LuAl3
Band gap: 0 eV

LuNiAl
Band gap: 0 eV

Lu2Fe3Si5
Band gap: 0 eV

LuAu
Band gap: 0 eV

LuBi
Band gap: 0 eV

Ir2Lu
Band gap: 0 eV

LuGa5Co
Band gap: 0 eV

Lu0.5Er0.5VO4
Band gap: 3.68 eV

LuPd2Si2
Band gap: 0 eV

LuN
Band gap: 1.6 eV